The band gap is 2.71 eV for InI3 (P21/c), 2.54 eV for Hg7InS6Cl5, 0 eV for CePd2In, 1.78 eV for CsCdInTe3, 4.28 eV for Ba2InO3F, 0 eV for In2Au, 2.41 eV for CuGa0.95In0.05S2, 0 eV for La3In, 1.92 eV for Ba2InSbSe5 and 3.8 eV for yttrium indate (YInO3).